It takes about 5.8 eV to lift an electron across the forbidden gap of HfO2.

Consider Sr2CaWO6, which has a forbidden gap of 3.6 eV.

LaTa3O9 possesses a forbidden gap of approximately 3.87 eV.

The forbidden gap of V2O3 (0.6 eV) is narrower than that of Zn0.5Mg0.5Ga2O4 (4.75 eV).

The forbidden gap of KCa2Nb3O10 is approximately 3.5 eV.

PbBiO2Br possesses a forbidden gap of around 2.47 eV.

Consider Pr3WO6Cl3, which has a forbidden gap of 3.34 eV.

Consider Tb4Ti(SeO)4, which has a forbidden gap of around 0.33 eV.

KLaTiO4 is characterized by a forbidden gap of about 4.09 eV.